| Material | Eg (eV) |
|---|---|
| C14H10 | 3.9 |
| benzene (C6H6) | 8.0 |
| Ba1.8H2.6I | 3.1 |
| Cu6Ge6O24H12 | 3.76 |
| Ni(HO)2 | 3.5 |
| Ca5Bi2(NH)2 | 0.94 |